Some typical values of the bandgap are 0.34 eV for calcium iridate, 6.05 eV for Na2Ca2(CO3)3, 4.7 eV for Ca2GdSbO6, 0.65 eV for Ca3AlSb3, 3.99 eV for Ca2BN2Cl, 3.9 eV for Ca2CdTeO6, 4.5 eV for Ca2InSbO6, 2.08 eV for Ca3Fe2Cl2O5, 0 eV for Ca5C60 and 6.97 eV for Ba2Ca(BO2)6.